compound & method & value [GPa] \\
\hline
CrO2 (P42/mnm, powder): Approximate pressure of the transition in CrO2 from rutile (P42/mnm) to the orthorhombic CaCl2-type phase (Pnnm) at room temperature; Pnnm is the high-pressure phase & experiment & 17 \\
CeRuPO (P4/nmm, tetragonal ZrCuSiAs type): antiferromagnetic to paramagnetic ground state & experiment & 3 \\
Bi2Te3 (R-3m, 295 K): Pressure above which R-3m Bi2Te3 transforms to the monoclinic C2/m phase on compression at room temperature (last R-3m Raman spectrum at 7.4 GPa, C2/m seen at 8.4 GPa; the transition is hysteretic, so this is an upper bound on the equilibrium pressure) & experiment & 7.4 \\
AlAs (F-43m, 300 K): Threshold pressure on compression at 300 K at which zinc-blende AlAs turns into its opaque high-pressure phase (identified as NiAs type in later work); a forward threshold with large hysteresis, not the equilibrium pressure (±0.4 GPa) & experiment & 12.4 \\
Ni3P (I-4, 295 K): Resistance of the Ni3P cell volume to quasi-hydrostatic pressure (not uniaxial stress), -V dP/dV at zero pressure, positive as the volume shrinks; third-order Birch-Murnaghan fit with K' = 4.5 to powder and single-crystal data below 25 to 35 GPa & experiment & 195 \\
Ca2RuO4 (Pbca, insulating S phase to metallic L phase): insulator-metal transition under hydrostatic pressure, lower bound & experiment & 0.5 \\
BaLiF3 (Pm-3m): Zero-pressure bulk modulus of cubic BaLiF3, from the fall of its cell volume with pressure measured by x-ray diffraction up to about 50 GPa & experiment & 75.9 \\
GeP (C2/m, layered monoclinic): insulator to metal (superconductor) transition, gap closing & experiment & 15 \\